Band gap
- In2O3(ZnO)3: 2.6 eV
- dilithium carbonate (Li2CO3): 7.5 eV
- niobium pentoxide: 3.4 eV
- Pu2TeO2: 0.65 eV
- YZnAsO: 1.9 eV
- barium iridate (BaIrO3): 0.15 eV